Measured properties

## GaN (F-43m, film): Approximate temperature below which the Mn spins order in p-type zincblende GaN with 4.2% Mn on Ga. The order is ferromagnetic-like, with hysteresis appearing between 15 K and 5 K (spin-glass character not excluded); a weak room-temperature ferromagnetic signal of unknown origin was subtracted first
Measured results
value: 10 K

## FeSn2 (I4/mcm, powder): Néel temperature, below which paramagnetic FeSn2 orders as a collinear C-type antiferromagnet (Fe spins parallel within each chain along c, neighbouring chains antiparallel, moments in the (001) plane near the a axis); uncertainty 2 K
Measured results
value: 378 K

## Sr(FeAs)2 (I4/mmm): Temperature of the first-order antiferromagnetic ordering and simultaneous tetragonal-to-orthorhombic transition with 70% of the Sr in SrFe2As2 replaced by Ca (near 200 K in pure SrFe2As2)
Measured results
value: 193 K

## Pb3O4 (P42/mbc): Temperature of the structural transition on cooling from tetragonal P42/mbc to orthorhombic Pbam in Sn-free Pb3O4, the x = 0 end of Pb2(Pb1-xSnx)O4, from infrared spectra (174 K from Raman). It rises to 1221 K in Pb2SnO4, where one third of all Pb is replaced by Sn
Measured results
value: 171 K

## MnGaCo2 (Fm-3m, polycrystal): Order-disorder transition temperature of Co2MnGa on heating, from L21 (Mn and Ga ordered on their own sublattices) to B2 (Mn and Ga randomly mixed on their shared sites); approximate
Measured results
value: 1180 K

## AlNi3 (Pm-3m, polycrystal): Ferromagnetic Curie temperature of Ni3Al with 30% of the Al replaced by Mn
Measured results
value: 361 K

## Co3(SnS)2 (R-3m): Curie temperature of c-axis ferromagnetic order with 6% of the Sn replaced by In (Co3Sn1.88In0.12S2), against 177 K undoped
Measured results
value: 165 K

## LaFeSi (P4/nmm): Néel temperature of LaMnSi, the end member with all Fe of LaFeSi replaced by Mn (x = 1); C-type antiferromagnetic order with Mn moments along c
Measured results
value: 295 K